composition	unit cell (measured)
FeTe (P4/nmm, powder, tetragonal PbO-type, 300 K)	a = 3.82 Å, c = 6.28 Å